Table 4. Gap of some solids
Material	$E_g$ (eV)
Cs2SnCl5.11Br0.89	4.42
lead chloride	4.88
Ba3FeS4Cl	1.65
Ca2BN2Cl	3.99
Pb5(VO4)3Cl	2.99
cesium nonachlorodibismuthate (Cs3Bi2Cl9)	3.28
cadmium dichloride	6.4
Cs4CuSb2Cl12	1.0
caesium lithium yttrium chloride	7.5
Cs4Cd(BiCl6)2	3.2